The valence and conduction bands of cesium hexaiodoplatinate are separated by 1.3 eV.

Platinum disulfide ($E_g$ = 0.95 eV) is a semiconductor.

PtNb has a forbidden gap of 0 eV. It is a metal.

CaPtSi₃ has no forbidden gap: it is a metal.

The forbidden gap of cesium hexabromoplatinate(IV) is around 1.88 eV.

CePtIn has no forbidden gap: it is a metal.

The forbidden gap of Cu₃Pt is 0 eV, as it is metallic.

LaPt₄Ge₁₂ has no forbidden gap: it is a metal.

The accepted value for the forbidden gap of Ce₃Pt₃Sb₄ is 0.08 eV.

LaPt is a metal ($E_g$ = 0 eV).